{"formula": "Fe0.56Ni0.44 (Fm-3m)", "source": "experimental", "elastic constant C44 [GPa]": 103.5}
{"formula": "TiB2 (P6/mmm, 300 K)", "source": "experimental", "elastic constant C44 [GPa]": 262.6}
{"formula": "Cu (Fm-3m, 295 K)", "source": "experimental", "elastic constant C44 [GPa]": 75.42}
{"formula": "MoSi2 (I4/mmm)", "source": "experimental", "elastic constant C44 [GPa]": 204.2}
{"formula": "Bi (R-3m, 290 K)", "source": "experimental", "elastic constant C44 [GPa]": 11.51}
{"formula": "CsNiCl3 (P63/mmc, 295 K)", "source": "experimental", "elastic constant C44 [GPa]": 6}
{"formula": "TeO2 (P41212)", "source": "experimental", "elastic constant C44 [GPa]": 26.5}
{"formula": "SrMoO4 (I41/a)", "source": "experimental", "elastic constant C44 [GPa]": 34.9}
{"formula": "SmS (Fm-3m)", "source": "experimental", "elastic constant C44 [GPa]": 25.5}
{"formula": "NdGaO3 (Pnma, 77 K)", "source": "experimental", "elastic constant C44 [GPa]": 80.8}
{"formula": "EuTi0.9Nb0.1O3 (Pm-3m, cubic perovskite, 370 K)", "source": "experimental", "elastic constant C44 [GPa]": 109.2}
{"formula": "BaLiF3 (Pm-3m)", "source": "experimental", "elastic constant C44 [GPa]": 48.7}
{"formula": "LiI (Fm-3m, 300 K)", "source": "experimental", "elastic constant C44 [GPa]": 13.5}
{"formula": "CoPt3 (Pm-3m, L12 ordered (Cu3Au type), 300 K)", "source": "experimental", "elastic constant C44 [GPa]": 102}
{"formula": "Nb0.69Mo0.31 (Im-3m, 298 K)", "source": "experimental", "elastic constant C44 [GPa]": 34.61}
{"formula": "Ni2MnGa (Fm-3m)", "source": "experimental", "elastic constant C44 [GPa]": 102}
{"formula": "BaF2 (Fm-3m, at 298 K, by ultrasonic pulse superposition, on a single crystal)", "source": "experimental", "elastic constant C44 [GPa]": 25.7}
{"formula": "Ca4.85Ce0.02La0.02P3Si0.1O12F0.9Cl0.08 (P63/m)", "source": "experimental", "elastic constant C44 [GPa]": 41.5}
{"formula": "CaMg(CO3)2 (R-3)", "source": "experimental", "elastic constant C44 [GPa]": 40.5}
{"formula": "Ir (Fm-3m, 0 K)", "source": "experimental", "elastic constant C44 [GPa]": 270}
{"formula": "Ti0.27V0.73 (Im-3m, 298 K)", "source": "experimental", "elastic constant C44 [GPa]": 41.48}